For Lu2O3, E_g = 5.5 eV.

The band gap of HoMnO3 is 1.35 eV.

Ag5Pb2O6 has a band gap of 0 eV. It is a metal.

Consider Pb3Nb2O8, which has a band gap of approximately 2.72 eV.

Bi2Pd(SeO3)4 (E_g = 2.06 eV) is a semiconductor.

Ba2CoO2Ag2Se2 is known to have a band gap of about 1.49 eV.

The band gap of Bi4O5I2 is 2.18 eV.

E_g(Ba2ScTaO6) = 4.66 eV.

The accepted value for the band gap of RbZn2BBr2O3 is 5.79 eV.

The band gap in CrVO4 amounts to approximately 2.6 eV.